Measured properties

As measured, Sn2H12C4Cl2O (P21/c) is found to have a unit cell of 12.89 Å³ per atom.